Measured properties

composition	unit cell (lab-measured)
BiAlTeO6 (P312)	a = 5.067 Å, c = 4.992 Å
La3ZrSb5 (P63/mcm, 213 K)	a = 9.574 Å, c = 6.349 Å
Fe2.54Ti0.46O4 (Fd-3m)	a = 8.454 Å
Sr2PH4F13 (P4122)	a = 7.37 Å, c = 17.937 Å, 12.18 Å³ per atom
Er3Ga5O12 (Ia-3d)	a = 12.254 Å, 11.50 Å³ per atom
Gd2NiAl4Ge2 (I4/mmm, polycrystal)	a = 4.152 Å
MgAl10O16 (Fd-3m)	a = 7.961 Å
Ho2O2Se (P-3m1, 100 K)	c = 6.762 Å
LiCSO3F3 (P21/c, 173 K)	13.48 Å³ per atom
NdB4Ir4 (P42/n)	a = 7.616 Å, c = 3.974 Å, 12.81 Å³ per atom
H6C2I2N (P-1, 85 K)	14.31 Å³ per atom
SmFe0.25Ru0.75AsO0.85F0.15 (P4/nmm, tetragonal ZrCuSiAs-type (1111), 300 K)	a = 4.024 Å, c = 8.237 Å